{"formula": "Ba2MnWO6 (Fm-3m, powder): Néel temperature (antiferromagnetic order of MnO type) with N replacing 1.58 of the 6 O atoms per formula unit, lowered from 8.8 K in undoped Ba2MnWO6", "source": "experimental", "value [K]": 3.8}
{"formula": "Ti2CuS4 (Fd-3m): Spin-glass transition temperature of spinel CuCrTiS4 (50% of the Ti in CuTi2S4 replaced by Cr)", "source": "experimental", "value [K]": 8}
{"formula": "LaCoO3 (C2/c): Approximate energy (E/kB) per Co of the thermally excited magnetic state, fitted as S = 1, above the non-magnetic low-spin ground state (positive = non-magnetic is lower); the crystal has no long-range magnetic order at any temperature", "source": "experimental", "value [K]": 180}
{"formula": "MnB (Pnma, polycrystal): Ferromagnetic Curie temperature with 50% of the Mn replaced by Fe (567 K in undoped MnB)", "source": "experimental", "value [K]": 796}
{"formula": "Ni2Mo3O8 (P63mc, powder): Antiferromagnetic Neel temperature of undoped Ni2Mo3O8, the reference for Mg doping; with half of the Ni (not Mo) replaced by Mg, the susceptibility shows no ordering transition down to 2 K", "source": "experimental", "value [K]": 6}
{"formula": "GdBiPd (F-43m): Néel temperature (type-II antiferromagnetic order, zero field) of GdPd1-xPtxBi at x = 0, the unchanged GdPdBi; the source lists only the two end members", "source": "experimental", "value [K]": 12.8}
{"formula": "CrSiTe3 (R-3, nanostructure, 4.2 nm): Ferromagnetic Curie temperature of a 4.2 nm thick CrSiTe3 flake (uncertainty 3 K), lowered from 33 K in the bulk", "source": "experimental", "value [K]": 17}
{"formula": "Cr2CdSe4 (Fd-3m): Ferromagnetic Curie temperature of Ti-substituted CdCr2Se4, Cd[CrxTiy]Se4 with y = 0.07, 0.42 and 0.59 Ti per formula unit; one value is given for all three, as it depends only slightly on the Ti content", "source": "experimental", "value [K]": 130}
{"formula": "BaFeO3 (Pm-3m): Approximate temperature of the peak magnetic entropy change (50 kOe field) of the cubic helimagnet BaFeO3 with no Sr; it falls to about 77 K when 20% of the Ba is replaced by Sr", "source": "experimental", "value [K]": 116}
{"formula": "Fe3GeTe2 (P63/mmc, powder): Ferromagnetic Curie temperature of Fe2.96GeTe2, with 0.04 vacancies per formula unit on the 11-fold Fe(2) site", "source": "experimental", "value [K]": 226}
{"formula": "BaTiO3 (Pm-3m): Approximate ferroelectric ordering temperature (cubic Pm-3m paraelectric to tetragonal P4mm) of BaTiO3 with 5% of the Ti replaced by Sn", "source": "experimental", "value [K]": 353}
{"formula": "Ga2O3 (R-3c, polycrystal): Upper spin-glass freezing temperature (onset of splitting between zero-field-cooled and field-cooled magnetisation in 100 Oe) of corundum Ga2O3 with 20% of the Ga replaced by Fe3+; the Fe-Fe coupling is antiferromagnetic, with no long-range order", "source": "experimental", "value [K]": 42}
{"formula": "MnRh (Pm-3m, film, 20 nm): Néel temperature (paramagnetic to antiferromagnetic, no ferromagnetic phase seen) of a 20 nm epitaxial MnRh(001) film strained in the (001) plane by MgO(001). Its out-of-plane c is 3.073 Å against 3.045 Å in bulk (+0.9%, which implies in-plane compression; the in-plane strain is not reported). The source quotes about 170 K for unstrained bulk MnRh", "source": "experimental", "value [K]": 150}
{"formula": "Ca5(IrO4)3 (P-62m, polycrystal): Antiferromagnetic ordering (Neel) temperature of Ca5Ir3O12 with a nominal 10% of the Ca, not the Ir, replaced by Bi (Ca4.5Bi0.5Ir3O12), lowered from 7.8 K in the undoped compound", "source": "experimental", "value [K]": 5}
{"formula": "Fe5Si3 (P63/mcm, polycrystal): Ferromagnetic Curie temperature of Fe5Si3 with 40% of its Fe replaced by Mn (367 K without Mn)", "source": "experimental", "value [K]": 198.5}
{"formula": "Pd (Fm-3m, film): Annealing temperature above which metastable hcp (2H, P63/mmc) Pd epitaxial films thicker than 6 monolayers restack to double hcp (4H, P63/mmc), keeping their (11-20) orientation, rather than reverting to fcc; a kinetic onset, not an equilibrium transition", "source": "experimental", "value [K]": 400}